Experimental results

[measured] BaWO4 (I41/a): refractive index = 1.8
[measured] Na2WO6H4 (Pbca, powder, at 589 nm, greatest principal value): refractive index = 1.6
[measured] LiIO3 (P63, at 589 nm, in the basal plane, 293 K): refractive index = 1.9
[measured] BeAl2O4 (Pnma, at 589 nm, greatest principal value): refractive index = 1.8
[measured] BN (F-43m, 300 K): refractive index = 2.1
[measured] C (Fd-3m, doped, at 515 nm, diamond cubic): refractive index = 2.4
[measured] PbF2 (Fm-3m, at 632.8 nm, 293 K): refractive index = 1.8
[measured] Ca3MgSi2O8 (P21/c, at 589 nm, greatest principal value): refractive index = 1.7
[measured] Al2SiO5 (Pnnm, at 589 nm, least principal value): refractive index = 1.6
[measured] PbCO3 (Pnma, along a): refractive index = 1.8
[measured] AgNO3 (Pbca, powder, at 589 nm, middle principal value): refractive index = 1.7
[measured] GaP (F-43m, at 4000 nm): refractive index = 3